[measured] CsLi2H6N3 (Cmcm): unit cell = a = 8.73 Å, b = 11.15 Å, c = 5.45 Å, 11.0 Å³ per atom
[measured] YFe1.8Mn0.2Si2 (I4/mmm): unit cell = a = 3.92 Å, c = 9.96 Å
[measured] Cs2NpBr6 (Fm-3m): unit cell = a = 11.08 Å
[measured] RbYbP4O12 (P21/c, 296 K): unit cell = 13.1 Å³ per atom
[measured] Ni(PdTe)2 (Ibam, 295 K): unit cell = a = 6.29 Å, b = 11.19 Å, c = 5.16 Å
[measured] Y3Ni10Co3B2 (P6/mmm, 249 K): unit cell = a = 4.97 Å, c = 10.92 Å
[measured] Al4SiC4 (P63mc, 298 K): unit cell = a = 3.28 Å, c = 21.68 Å, 11.2 Å³ per atom
[measured] CuRh2Se4 (Fd-3m, powder, cubic spinel, 300 K): unit cell = a = 10.26 Å
[measured] C5H4OS2Br2 (C2/c, 100 K): unit cell = 15.0 Å³ per atom
[measured] C5H7PO5N2 (P21/c, 293 K): unit cell = 9.6 Å³ per atom
[measured] SiO2 (Cmc21, 298 K): unit cell = a = 7.38 Å, b = 18.41 Å, c = 13.79 Å, 17.4 Å³ per atom
[measured] Cs6Dy21Se34Cl (C2/m, 293 K): unit cell = 30.6 Å³ per atom